Table 5. Band gap of some solids
Material	$E_g$ (eV)
cuprous aluminum chloride	4.39
distrontium cuprate	1.5
InCuSnS4	1.52
copper iron tin sulphide (Cu2FeSnS4)	1.5
Cu7GeSe5I	1.37
Cu2BaSnS4	1.95